Gap
- SrCdSnS4: 2.05 eV
- Sr2ZnCu2(SO)2: 2.7 eV
- tungsten disulphide: 1.35 eV
- CoNi2S4: 0 eV